The band gap of SmSF is approximately 2.53 eV. How wide is the band gap in SnB2O3F2? It's 5.1 eV. For rubidium fluoride, Eg = 10.3 eV. For tantalum dioxyfluoride (TaO2F), Eg = 4.1 eV. Aluminium trifluoride (AlF3) (Eg = 11.0 eV) is an insulator. For LaFS0.11Se0.89, the band gap is 2.23 eV.